{"formula": "InTe (I4/mcm, powder): Upper bound on the solubility of Pb replacing In in tetragonal InTe (x in In1-xPbxTe, either In site): the limit lies below this amount, and weak PbTe reflections already appear at nominal x = 0.5%", "source": "experimental", "value [% of In atoms]": 1}